Measured properties

According to lab measurements, VFeSb (F-43m, powder) has a unit cell of a = 5.82 Å.
According to lab measurements, K2S (Fm-3m) has a unit cell of a = 7.41 Å, 33.9 Å³ per atom.
In the laboratory, TiPd (Pmma, powder) shows a unit cell of a = 4.55 Å.
In the laboratory, NH9CoC2P2O7 (P-1, 293 K) shows a unit cell of 9.0 Å³ per atom.
In the laboratory, LaInO3 (Pnma, powder) shows a unit cell of a = 5.93 Å, b = 8.21 Å, c = 5.72 Å.
In the laboratory, CrI3 (R-3) shows a unit cell of a = 6.87 Å, c = 19.81 Å.
In the laboratory, CsBeF3 (Pnma) shows a unit cell of a = 4.83 Å, b = 6 Å, c = 12.79 Å, 18.5 Å³ per atom.
According to lab measurements, Al3P2H14O15F3 (P-1) has a unit cell of 8.7 Å³ per atom.
According to lab measurements, SeBr (P21/c) has a unit cell of a = 7.34 Å, b = 14.28 Å, c = 4.97 Å.
In the laboratory, Cd0.94Ni0.06S (P63mc, nanostructure) shows a unit cell of a = 4.11 Å, c = 6.7 Å.
In the laboratory, PH17C5N2O4 (P212121, 293 K) shows a unit cell of a = 8.56 Å, b = 9.59 Å, c = 11.61 Å, 8.2 Å³ per atom.
According to lab measurements, CuCl (F-43m) has a unit cell of a = 5.42 Å.
According to lab measurements, CuBr (F-43m) has a unit cell of a = 5.7 Å, 23.1 Å³ per atom.
According to lab measurements, CuH5C2IN (C2/c, 90 K) has a unit cell of 12.2 Å³ per atom.
According to lab measurements, K2Mn2P2O7F2 (Pbcn) has a unit cell of a = 6.9 Å, b = 11.32 Å, c = 10.64 Å, 13.9 Å³ per atom.
According to lab measurements, AuCrS2 (R-3m, powder) has a unit cell of a = 3.5 Å, c = 21.53 Å.
According to lab measurements, Pr2AlCo2 (C2/c) has a unit cell of a = 9.6 Å, b = 5.6 Å, c = 7.75 Å.
In the laboratory, Mn2CuO4 (Fd-3m) shows a unit cell of a = 8.31 Å, 10.2 Å³ per atom.
In the laboratory, AgH3BrN (P21/m, 100 K) shows a unit cell of 13.7 Å³ per atom.
According to lab measurements, CsHoZnTe3 (Cmcm, 153 K) has a unit cell of a = 4.38 Å, b = 16.72 Å, c = 11.58 Å.
According to lab measurements, Dy2BiO2 (I4/mmm, powder) has a unit cell of a = 3.88 Å.
According to lab measurements, MnCoSi (Pnma, polycrystal, 295 K) has a unit cell of a = 5.86 Å, b = 3.69 Å, c = 6.86 Å.
In the laboratory, LiCrO2 (R-3m) shows a unit cell of a = 2.9 Å, c = 14.43 Å, 8.8 Å³ per atom.
In the laboratory, C6H10Br2N2Pt (P21/c, powder) shows a unit cell of a = 10.05 Å, b = 9.24 Å, c = 11.5 Å.
In the laboratory, Ce3InO0.87 (Pm-3m) shows a unit cell of a = 5 Å.
In the laboratory, Zr5Pt3C0.3 (P63/mcm, doped, hexagonal Mn5Si3-type, 300 K) shows a unit cell of a = 8.17 Å, c = 5.39 Å.
According to lab measurements, Hf2.055Ni2Sn0.945 (P42/mnm) has a unit cell of a = 7.06 Å, c = 6.75 Å.
In the laboratory, LiCaPO4 (P31c) shows a unit cell of a = 7.52 Å, c = 9.97 Å, 11.6 Å³ per atom.
According to lab measurements, LaAu0.936Sb2 (P4/nmm) has a unit cell of a = 4.44 Å, c = 10.42 Å.
In the laboratory, C14H9I (Pnma, 293 K) shows a unit cell of a = 23.16 Å, b = 9.84 Å, c = 4.83 Å, 11.5 Å³ per atom.
According to lab measurements, KTe (P63/mmc) has a unit cell of a = 5.65 Å, c = 12.34 Å, 42.7 Å³ per atom.
According to lab measurements, PbCO3 (Pnma, aragonite type, Pmcn setting, 300 K) has a unit cell of a = 5.18 Å, b = 8.5 Å, c = 6.14 Å.